Experimental results

composition, source, value [Zn atoms per formula unit (nominal x)]
"Sr3GaSb3 (P21/c, polycrystal, 98% dense): Solubility of Zn on the Ga site: the highest nominal x in hot-pressed Sr3Ga(1-x)Zn(x)Sb3 at which X-ray diffraction shows no Zn-bearing second phase. At x = 0.10 SrZn2Sb2 appears, so the limit lies below 0.10; the amount actually dissolved was not measured and may be less than nominal", measured, 0.07